The bandgap is 0 eV for manganese bismuth (MnBi), 2.6 eV for MnZn(GeN₂)₂, 0 eV for Li₂SrMn₂N₂ and 0 eV for Ti₄MnBi₂.